## CdS (P63mc, film, hexagonal (wurtzite), UV-vis transmission)
Measured results
band gap: 2.4 eV

## SrSnO3 (Pnma, powder, optical absorption edge)
Measured results
band gap: 3.88 eV